IrMn3 has no band gap: it is a metal.

The valence and conduction bands of Mn15Si26 are separated by 0.7 eV.

The band gap is 2.41 eV in Rb2MnP2Se6, against 2.1 eV in MnCdTe2.

With a band gap of around 1.2 eV, BiMn2O5 is a semiconductor.

Mn3TeO6 has a band gap of 2.6 eV.